{"formula": "C6H12O5N2 (C2/c, 294 K)", "source": "experimental", "unit cell": "8.88 Å³ per atom"}
{"formula": "LaCoAsO (P4/nmm)", "source": "experimental", "unit cell": "a = 4.054 Å, c = 8.472 Å"}
{"formula": "TiC0.6N0.4 (Fm-3m, 298 K)", "source": "experimental", "unit cell": "a = 4.294 Å"}
{"formula": "GdSb (Fm-3m, rock salt)", "source": "experimental", "unit cell": "a = 6.21 Å"}
{"formula": "GdAu (Cmcm)", "source": "experimental", "unit cell": "a = 3.76 Å, b = 10.94 Å, c = 4.64 Å"}
{"formula": "FeSb6Pb4S14 (P21/c, 296 K)", "source": "experimental", "unit cell": "24.27 Å³ per atom"}
{"formula": "Ba2MnH6O6 (P21/c, 298 K)", "source": "experimental", "unit cell": "11.10 Å³ per atom"}
{"formula": "C22H14 (P-1, 300 K)", "source": "experimental", "unit cell": "a = 6.266 Å, b = 7.775 Å, c = 14.53 Å"}
{"formula": "InAs0.9P0.1 (F-43m, 300 K)", "source": "experimental", "unit cell": "a = 6.042 Å"}
{"formula": "As2Pd (Pa-3)", "source": "experimental", "unit cell": "a = 5.986 Å, 17.87 Å³ per atom"}
{"formula": "NbSnRh (F-43m)", "source": "experimental", "unit cell": "a = 6.132 Å, 19.21 Å³ per atom"}
{"formula": "TbFe4Cu3O12 (Im-3, 300 K)", "source": "experimental", "unit cell": "a = 7.322 Å, 9.81 Å³ per atom"}